The energy gap in Ag₈SnSe₆ amounts to 0.82 eV. Take the energy gap of CuCrSnSe₄ to be about 0.5 eV. The energy gap of niobium-tin (Nb₃Sn) is 0 eV, as it is metallic. AuSn is metallic, so its energy gap is 0 eV. The energy gap is 2.1 eV in CsSnBr₂Cl, against 1.07 eV in SnZrSe₃. Copper nickel tin selenide has a wider energy gap (1.1 eV) than Cu₄SnS₄ (0.92 eV). Sn₂SbS₂I₃ exhibits an energy gap of 1.5 eV. CsSnCl1.5Br1.5 has an energy gap of about 2.26 eV.